How wide is the band gap in Sr2Co(BO3)2? It's approximately 3.5 eV.

NpRh2Sn is a metal ($E_g$ = 0 eV).